Laboratory data

- RbI (Fm-3m): Magnitude of the pressure derivative of the isothermal volume compressibility of rock-salt RbI at 1 bar, where the compressibility is 9.58e-12 cm2/dyne (printed without sign; the compressibility falls as pressure rises): value (experimental) 4.1 1e-22 cm4/dyne2